Another example is Hf₂Se₃S, with a band gap of 1.35 eV.

For thallium tetrathiophosphate (Tl₃PS₄), $E_g$ = 2.2 eV.

GeV₄S₈ (F-43m) and EuCu₂SiS₄ have band gaps of 0.3 and 2.36 eV, respectively.

Dichromium trisulfide (Cr₂S₃) is known to have a band gap of about 0.9 eV.

ZnEuGeS₄ possesses a band gap of 2.26 eV.

The conduction band of NaHfCuS₃ lies approximately 1.5 eV above its valence band.

How wide is the band gap in cysteine (C₃H₇NO₂S)? It's around 4.68 eV.

How wide is the band gap in Pb₃Sb₈S₁₅? It's around 1.6 eV.

The conduction band of Sr₂GeGa₂S₆O lies 3.15 eV above its valence band.